The energy gap is 0.4 eV for FeGa2.634Al0.366, 0.3 eV for Al2Ru, 0 eV for SrAlGe, 0 eV for Ce3Al, 2.67 eV for copper aluminium diselenide and 2.06 eV for copper aluminum telluride.